AgBiSeO has a band gap of 0.95 eV. The conduction band of PbBi0.4Sb1.6Te4 lies approximately 0.16 eV above its valence band. What is the band gap of RuBi3? It has none, as it is a metal. GdBi2ClO4 possesses a band gap of 2.34 eV. The accepted value for the band gap of Cu3BiS3 is approximately 1.2 eV. What is the band gap of SrPt2Bi2? It has none, as it is a metal.